The gap in LiSi₂N₃ amounts to around 6.4 eV. Rb₂LiVO₄ has a 3.8 eV gap.